MgNi3C
Band gap: 0 eV

CeB2Rh2C
Band gap: 0 eV

CoC2(SN)2
Band gap: 3.2 eV

KSrCO3F
Band gap: 6.36 eV

Li2CO3
Band gap: 7.5 eV

MnC2(SN)2
Band gap: 4.2 eV